TlSn2I5 (Eg = 2.14 eV) is a semiconductor. What is the band gap of SnS1.25Se0.75? It is 1.71 eV. What is the band gap of CeSn3? It has none, as it is a metal. Tin(IV) iodate's band gap is about 3.96 eV.